Sn₃PO₄F₃ has a band gap of 4.31 eV. Another example is CoPS, with a band gap of 0.4 eV.